| Compound | Band gap (eV) |
|---|---|
| C16H24Cl4CuN2 | 2.53 |
| NbS2Cl2 | 1.89 |
| cesium hexachloroplatinate(IV) (Cs2PtCl6) | 2.16 |
| Bi12O15Cl6 | 2.54 |
| copper(I) tetrachloroaluminate | 4.39 |
| thallous chloride (TlCl) | 3.2 |
| CsAgCl2 | 4.17 |
| Rb2SnBr3Cl3 | 3.14 |
| Hg2Cl2 | 3.5 |
| BaZn(TeO3)Cl2 | 4.48 |